Na3In2P3 exhibits a band gap of 1.27 eV. Aluminium phosphide is a semiconductor with a band gap of about 2.45 eV. ZnSnP2 (chalcopyrite) is known to have a band gap of about 1.66 eV. BaOs4P12 is metallic, so its band gap is 0 eV. Iron tetraphosphide has a band gap of approximately 0.32 eV. How wide is the band gap in Cd4P2Cl3? It's about 2.21 eV. With a band gap of 2.0 eV, LiEuPSe4 is a semiconductor. Take the band gap of Zn3(PS4)2 to be about 3.3 eV. For osmium tetraphosphide (OsP4), the band gap is about 0.4 eV. How wide is the band gap in potassium pentadecaphosphide? It's 1.8 eV.